It takes 0.2 eV to lift an electron across the band gap of PbBi₂Te₄. Bismuth pyrotitanate (Bi₂Ti₂O₇) has a 3.0 eV band gap. It takes about 3.5 eV to lift an electron across the band gap of LiTa₃(Bi₂O₇)₂. Manganese bismuthide is metallic, so its band gap is 0 eV. The accepted value for the band gap of Bi₂Fe₄O₉ is about 2.1 eV. For Ba2As1.25Bi0.75Se5, the band gap is 1.37 eV. The conduction band of trilithium bismuthide lies approximately 0.7 eV above its valence band. How wide is the band gap in Bi₄O₇? It's 1.82 eV. For Bi₂InNbO₇, Eg = 2.7 eV. Consider AgBi₃S₅, which has a band gap of 0.6 eV.